BaCu3GaS4 ($E_g$ = 2.2 eV) is a semiconductor.

For In0.7Ga0.3As, the forbidden gap is around 0.58 eV.

Nb3Ga is a metal ($E_g$ = 0 eV).

The conduction band of GaP0.8As0.2 lies about 2.2 eV above its valence band.

Take the forbidden gap of Li0.2Zn0.8Ge1.2Ga0.8N3 to be 3.16 eV.

It takes approximately 1.2 eV to lift an electron across the forbidden gap of ZnGaTe2.